The gap is 1.0 eV for IrSe2, 1.0 eV for IrAs2, 0.3 eV for Sr2CeIrO6, 0.42 eV for Na2IrO3, 0 eV for CeIrGe3, 0 eV for CaIr2, 0 eV for Ir2La, 0 eV for Li2IrSi3, 0 eV for CeIrSi3 and 0 eV for Be5Ir.